The bandgap is 2.06 eV for LuFeO₃ and 0 eV for UFe₂Si₂.